Band-gap energy
- SrCr2As2: 0 eV
- SrNiSn3: 0 eV
- Sr3SbN: 1.15 eV
- Sr2SnS5: 2.38 eV
- Sr(ZnN)2: 1.6 eV
- tantalum triselenide: 0 eV
- ditantalum silicide (Ta2Si): 0 eV
- Zn3Ta2O8: 4.5 eV
- LaTaO2N: 1.9 eV
- KBa2Ta3O10: 3.5 eV